| compound | thermal conductivity [W/(m K)], measured |
|---|---|
| Mg2Ge (Fm-3m, 300 K) | 6.6 |
| SnTe0.2Se0.8 (Pnma, subtracted, 295 K) | 0.66 |